formula, source, birefringence
"MoH2Te2O8 (I-4, at 546 nm, tetragonal I-4)", lab-measured, 0.53